Laboratory data

compound	value (experimental) [K/GPa]
VSe2 (P-3m1): Rise of the charge-density-wave ordering temperature of 1T-VSe2 per GPa of pressure, linear from about 105 K at ambient pressure up to about 11 GPa (positive means ordering at a higher temperature)	16.5
PbSe (Fm-3m, powder): Clapeyron slope dT/dP of the boundary between rock-salt PbSe and the high-pressure phase PbSe-II, from the onset pressures at 150 K and 298 K (positive: the transition pressure rises with temperature)	151